The bandgap is 0 eV for Nb₄N₃, 2.6 eV for Mn0.55Zn0.45GeN2, 6.42 eV for CH₆BF₄N₃, 2.2 eV for Al₅C₃N, 4.0 eV for BaMg₃SiN₄ and 6.18 eV for CH₄N₂O.